Bandgap
- PbSnS2: 1.05 eV
- C20H6F12N2S2: 2.91 eV
- HfS1.81Te0.19: 0.88 eV
- BaZnSnS4: 3.25 eV